composition & method & elastic constant C66 [GPa] \\
\hline
Al2SiO5 (Pnnm) & experiment & 112.3 \\
Ca3TaGa3(SiO7)2 (P321, 4.2 K) & experiment & 38.3 \\
ZrB2 (P6/mmm, 300 K) & experiment & 255.4 \\
TeO2 (P43212, 0 K) & experiment & 72.9 \\
TiB2 (P6/mmm, 300 K) & experiment & 299 \\
KP(HO2)2 (I-42d, 295 K) & experiment & 6.4 \\
LiYF4 (I41/a) & experiment & 17.7 \\
ZnS (P63mc) & experiment & 32.4 \\